Measured properties

compound	unit cell (measured)
MnF2 (P42/mnm)	a = 4.874 Å, c = 3.311 Å, 13.11 Å³ per atom
Zn0.6988Fe0.3012S (P63mc)	a = 3.838 Å, c = 6.283 Å
C16H16O14U (P-1, 150 K)	9.72 Å³ per atom
MnB2H8 (I41/acd, 295 K)	a = 7.853 Å, c = 12.146 Å, 8.51 Å³ per atom
FeO (Fm-3m)	a = 4.303 Å, 9.96 Å³ per atom
C9H11NOS (P-1, 296 K)	10.15 Å³ per atom
Pb0.4Sn0.4In0.2Te (Fm-3m, doped, cubic rocksalt, 300 K)	a = 6.372 Å
MgHg (Pm-3m)	a = 3.44 Å, 20.35 Å³ per atom
C10H8BrN3O2 (P-1, 100 K)	10.80 Å³ per atom
MoH12C2S4N2 (Pnma, 170 K)	a = 9.519 Å, b = 6.942 Å, c = 15.704 Å, 12.35 Å³ per atom
SrPtSi3 (I4mm, powder)	a = 4.313 Å
CuInSe2 (I-42d, nanostructure)	a = 5.794 Å